Table 4. Band gap of some solids
Material	Eg (eV)
TmIn3	0
CdTm2S4	2.4
thulium vanadate (TmVO4)	3.7
B4Rh4Tm	0
uranium dibismuthide	0
uranic oxide	2.3
U6Ni	0
URhGa	0
triuranium silicide	0
U3Bi4Ni3	0.1